In4Se3 is known to have a forbidden gap of 0.65 eV.

CeIn2Ni9 is a metal (Eg = 0 eV).

Li2In2SiS6 has a forbidden gap of approximately 3.61 eV.

CaIn2S4 is characterized by a forbidden gap of 1.98 eV.

It takes about 1.5 eV to lift an electron across the forbidden gap of LiIn2CuSe4.

It takes about 0.48 eV to lift an electron across the forbidden gap of In0.93Ga0.07As.

The accepted value for the forbidden gap of InCuSeS is about 1.2 eV.

Ba2GdInSe5 is a semiconductor with a forbidden gap of 2.24 eV.

What is the forbidden gap of Ga0.2In0.8Sb? It is 0.23 eV.

With a forbidden gap of 0.22 eV, InTe is a narrow-gap material.